With a band gap of 3.8 eV, K2SrTa2O7 is a wide-gap material.

KP15 is a semiconductor. Its band gap is around 1.8 eV.